titanium trialuminide (TiAl3)
Band gap: 0 eV

Sr3AlSb3
Band gap: 0.7 eV

Al2CdSe4
Band gap: 2.95 eV

Yb2AlSi2
Band gap: 0 eV